Another example is CuCd2InSe4, with a gap of approximately 1.05 eV.

CuTeBr is characterized by a gap of around 1.4 eV.

Cu2CeSe3 is a narrow-gap material whose gap is 0.22 eV.

Eg(Ti0.96Cu0.04O2) = 3.06 eV.

Consider CuGa3Se5, which has a gap of around 1.82 eV.

For Cu2Tl2SnS4, Eg = 1.4 eV.

For copper diphosphide, Eg = 1.55 eV.

Eg(cuprous aluminum tetrabromide (CuAlBr4)) = 4.39 eV.

EuCuAs is a metal (Eg = 0 eV).

SrCuO2 has a gap of 1.42 eV.